Another example is CsPbBr2Cl, with a band gap of 2.57 eV. It takes 3.89 eV to lift an electron across the band gap of CsCu2Br3. For RbSn2Br5, E_g = 3.08 eV. CsPbBr1.2Cl1.8 is a semiconductor whose band gap is approximately 2.65 eV.